| Material | Eg (eV) |
|---|---|
| ScCuCa0.05O2 | 3.93 |
| LiCoPO₄ | 4.6 |
| Cu₂WO₄ | 1.97 |
| MoO₃ | 3.0 |
| H₄Pb₃C₄Br₄O₄ | 3.71 |
| BaTi₄O₉ | 3.7 |